Bi2O2(OH)(NO3) is a wide-gap material. Its gap is around 3.24 eV.

Ca2Si5N8 is a wide-gap material. Its gap is approximately 4.96 eV.

Another example is lutetium nitride (LuN), with a gap of 1.6 eV.

Mn3AlN is metallic, so its gap is 0 eV.